## K2Cu2ThS4 (C2/m, optical measurement)
Measured results
band gap: 2.17 eV

## Ce0.8Sm0.2O1.9 (Fm-3m, doped, fluorite, UV-Vis transmittance)
Measured results
band gap: 3.15 eV

## Ti2O3 (R-3c, nanostructure, corundum, FTIR absorption)
Measured results
band gap: 0.09 eV

## CaAl2S4 (Fddd, optical energy gap, 300 K)
Measured results
band gap: 4.63 eV

## Al0.593Ga0.407N (P63mc, wurtzite (hexagonal), spectroscopic transmittance/reflectance)
Measured results
band gap: 4.56 eV

## ZnIn2S4 (P63mc, few layer, 20 layers, hexagonal layered, optical absorption)
Measured results
band gap: 2.88 eV

## Cu2FeSnS4 (I-42m, powder, tetragonal stannite, UV-Vis-NIR absorption)
Measured results
band gap: 1.32 eV

## Mg2Si (Fm-3m, film, 496 nm, Optical absorption)
Measured results
band gap: 0.8 eV